| Material | Gap (eV) |
|---|---|
| CaFe4Sb12 | 0 |
| CaCe2S4 | 2.15 |
| Ca4Bi6O13 | 2.82 |
| CaSe | 3.85 |
| Ca3V2O8 | 3.55 |
| Ca2Sb2O7 | 4.02 |
| Ca2InN | 0 |
| Ca5Bi2(NH)2 | 0.94 |
| CaGdAlO4 | 4.5 |
| Ca(ZnSb)2 | 0.26 |